The band gap in CsZn0.25W1.75O6 amounts to 3.5 eV.

What is the band gap of Cs3Sb2I9? It is approximately 2.04 eV.

What is the band gap of Cs2Sn2IBr5? It is 1.71 eV.

CsPbBr0.6Cl2.4 (E_g = 2.79 eV) is a semiconductor.

Cs4PbI6 is characterized by a band gap of 3.38 eV.

The band gap in Cs2LiVO4 amounts to around 3.7 eV.